Table 6. Energy gap of some solids
Material	Eg (eV)
strontium monosulfide (SrS)	4.1
strontium (Sr)	0
Sr0.25Pb1.75GeSe4	1.45
strontium metaniobate (SrNb2O6)	4.18
BaSr2Sc2Cu2S2O5	3.21
Sr5Nb4O15	4.04
strontium dichloride	7.5
Sr2NiTeO6	3.71
SrPt2Bi2	0
Cu2SrSiS4	3.04